| Compound | E_g (eV) |
|---|---|
| Li0.1Zn0.9Ge1.1Ga0.9N3 | 3.1 |
| Ca3Ge13Rh4 | 0 |
| Cu2GeS0.6Se2.4 | 1.07 |
| RuGe | 0.15 |
| CeRu2Ge2 | 0 |
| Sr2FeGe2S6O | 2.24 |
| Li2ZnGeSe4 | 2.5 |
| TaIrGe | 1.64 |
| zinc germanium arsenide | 1.15 |
| Ge0.825Sn0.175 | 0.38 |